Copper tantalum selenide is known to have a band gap of 2.35 eV.

CuBaSiTe₃ has a band gap of 1.65 eV.

Na0.75Cu0.25In5S8 has a band gap of around 1.85 eV.

CuGe₂Hf is a metal (E_g = 0 eV).

The accepted value for the band gap of cuprous chloride (CuCl) is 3.4 eV.

With a band gap of approximately 1.41 eV, gadolinium copper oxide (Gd₂CuO₄) is a semiconductor.